Bandgap
- copper(I) nitride (Cu3N): 1.75 eV
- Ba2Si5N8: 4.43 eV